Sb0.4Bi0.6SeI is a semiconductor whose bandgap is 1.34 eV. For Ho4O4Se3, the bandgap is 1.34 eV. BaFe1.79Se3 has a bandgap of about 0.3 eV. Take the bandgap of Li2BaGeSe4 to be 2.4 eV.